Going from Na₂BaSnS₄ to Ba₂ScSbO₆, the band gap rises from 3.27 eV to 4.2 eV. The valence and conduction bands of Ba₂ThS₆ are separated by 2.46 eV. Ba₃Si₆O₁₂N₂'s band gap is about 5.25 eV. The band gap of BaHg is 0 eV, as it is metallic. What is the band gap of Ba0.42Sr0.58Si2? It is around 1.17 eV. With a band gap of approximately 4.0 eV, BaO is a wide-gap material. Cu₂BaGeSe₄'s band gap is approximately 1.88 eV. Ba is metallic, so its band gap is 0 eV. Ba₃N is a metal (Eg = 0 eV).